LuGa5Co is a metal (E_g = 0 eV).

The accepted value for the band gap of ZnGa6Pb5S15 is 2.32 eV.

Another example is Ga0.25Al0.75As, with a band gap of about 2.0 eV.

Going from GaAs0.25Sb0.75 to CuIn0.88Ga0.12Se2, the band gap rises from 0.68 eV to 1.02 eV.

Y3Ga5O12 is characterized by a band gap of around 6.6 eV.

GaSe0.32Te0.68 is a semiconductor. Its band gap is approximately 1.77 eV.

UGa5Ni is a metallic conductor, and has no band gap.

Ga1.2In0.8O3 is known to have a band gap of 3.82 eV.

For UPtGa5, the band gap is zero.